SnSe0.87S0.1I0.03 is characterized by a bandgap of approximately 0.93 eV.

For RbPb2Br4I, $E_g$ = 2.94 eV.